Measured properties

| formula | band gap [eV], measured |
|---|---|
| SnS (Pnma, alpha-SnS, orthorhombic Pnma) | 1.05 |